Ba1.9Eu0.1MgSi2O7 is an insulator. Its gap is about 6.89 eV.

The gap of Dy4O4Se3 (1.32 eV) is narrower than that of K3WO3F3 (4.3 eV).

It takes 4.6 eV to lift an electron across the gap of Nd2O3.

Another example is ThSeO, with a gap of 1.65 eV.

EuV2BiO8 has a gap of 2.64 eV.

For YVO3, the gap is 1.7 eV.

For La2TiZnO6, the gap is about 3.9 eV.

With a gap of around 3.06 eV, Ti0.96Cu0.04O2 is a wide-gap material.

Another example is GdFe2BiO6, with a gap of 1.8 eV.